Energy gap
- VS4: 1.0 eV
- Na3VS4: 2.1 eV
- CdDy2S4: 2.5 eV
- CuGaSSe: 2.08 eV
- Pb19As26S58: 1.59 eV
- CdIn2Se2S2: 1.95 eV